Pu2TeO2 is known to have a gap of 0.65 eV. The valence and conduction bands of LiNb0.94Ta0.06O3 are separated by 3.87 eV.